Measured properties

Nb3Sn (Pm-3n, polycrystal): Residual resistivity just above Tc of Nb3Sn containing about 1.0 at% Ni, up from 15 uOhm cm for undoped filaments made the same way (both ±20%); the Ni was added to the Nb core and its lattice site was not determined by measurement -> value 32 uOhm cm
NbGe2 (P6222, in the basal plane, 300 K): In-plane electrical resistivity (current along [10-10]) at 300 K of NbGe2 in the P6422 structure, the mirror image of P6222; an absolute value, not a difference between the two forms (residual resistivity 0.17 uOhm cm, resistance ratio 320) by measurement -> value 54 uOhm cm
Ti (P63/mmc, 1180 K): Electrical resistivity of Ti after the change from hcp to bcc (beta), at 1180 K, just above the 1166 K transformation (the hcp phase has 161.8 uOhm cm at 1160 K); room-temperature dimensions used by measurement -> value 147 uOhm cm